For In0.7Ga0.3As, $E_g$ = 0.58 eV. Ga0.938In0.062As0.059Sb0.941 is a semiconductor with a band gap of around 0.64 eV.